LaTaO₂N has a band gap of about 1.9 eV.

The accepted value for the band gap of V₄O₇ is about 0.15 eV.

Sr3.00N0.92O0.060Sb1.00 (E_g = 1.15 eV) is a semiconductor.

Another example is Ba1.9Eu0.1MgSi2O7, with a band gap of around 6.89 eV.

Another example is Y4O4Se2.83, with a band gap of 1.28 eV.

SmInO₃ is characterized by a band gap of around 4.12 eV.

K₂La₂Ti₃O₁₀ has a band gap of 3.6 eV.

BaGeOS₂'s band gap is approximately 4.43 eV.

The valence and conduction bands of LiH₃(SeO₃)₂ are separated by 4.9 eV.

The band gap in Na0.5Bi2.5Nb2O9 amounts to about 3.46 eV.